Ba2CoO2Ag2Se2 is a semiconductor. Its forbidden gap is 1.49 eV. Pb2V3Se5O18 is known to have a forbidden gap of approximately 3.14 eV.